Consider silver aluminium oxide, which has an energy gap of around 2.95 eV. For Ag₃AuSe₂, the energy gap is 0.9 eV. Cd₂GaAgS₄ possesses an energy gap of 2.28 eV. AgPbBiTe₃'s energy gap is approximately 0.28 eV. For silver orthoperiodate, $E_g$ = 1.4 eV. The accepted value for the energy gap of Ag₈SiSe₆ is 0.97 eV.